In the laboratory, ZrNiSn (F-43m, a density-of-states mass, with all three valleys, at 17 K, by angle-resolved photoemission, on a single crystal doped with antimony) shows an electron mass of 2.9 mₑ.